Measured properties

Researchers measured Na0.968Ca0.032Al0.968Mg0.032Si2O6 (C2/c) and found that its elastic constant C35 is 28.7 GPa.
When Ca0.96Na0.02Mg0.93Fe0.03Cr0.02Si2O6 (C2/c, 298 K) is measured, the elastic constant C35 is 39.7 GPa.